- GeBi2Te4 (R-3m, 300 K): highest zone-centre phonon (experimental) 152 cm⁻¹
- KBrF6 (R-3, powder): highest zone-centre phonon (experimental) 566 cm⁻¹
- LaAlGe (I41md, body-centred tetragonal, 300 K): highest zone-centre phonon (experimental) 353 cm⁻¹
- Cd(HO)2 (P-3m1, powder): highest zone-centre phonon (experimental) 3610 cm⁻¹
- AgFeO2 (R-3m, 3R delafossite, 300 K): highest zone-centre phonon (experimental) 645 cm⁻¹
- WSe2 (P63/mmc, few layer, 4 layers, 2H): highest zone-centre phonon (experimental) 308 cm⁻¹
- TaInO4 (P2/c, powder): highest zone-centre phonon (experimental) 829 cm⁻¹
- Cd3As2 (I41/acd, tetragonal, centrosymmetric I41/acd, 9.5 K): highest zone-centre phonon (experimental) 222 cm⁻¹